The band gap is 0.64 eV for Ba2Cr4GeSe10, 2.88 eV for BaGa2SiSe6, 1.89 eV for BaHf0.365Zr0.635S3, 1.17 eV for Ba0.928Ca0.072Si2, 0 eV for BaPt2Sb2, 0 eV for BaO3Os, 0 eV for BaOs4P12, 1.5 eV for BaFe2(PO4)2, 1.6 eV for BaGe7P12 and 2.4 eV for BaSnS2.